| Compound | Band-gap energy (eV) |
|---|---|
| MgY2S4 | 2.38 |
| Sm4GaSbS9 | 2.23 |
| LaS0.513Se0.487F | 2.35 |
| Y2O2S | 4.7 |
| Y4Si3S12 | 2.5 |
| CaGa2S4 | 4.2 |